Table 1. Gap of some solids
Material	$E_g$ (eV)
BiOBr0.625I0.375	1.84
Bi₄O₅I₂	2.18